Sr2ZnO2Cl2 has a wider bandgap (3.66 eV) than Zn3Ga2Te6 (1.53 eV).

Zn(IO3)2 exhibits a bandgap of approximately 3.9 eV.

Consider ZnSb, which has a bandgap of 0.56 eV.

Another example is Zn0.97Cd0.03Se, with a bandgap of 2.66 eV.

For ZnSiP2, E_g = 2.1 eV.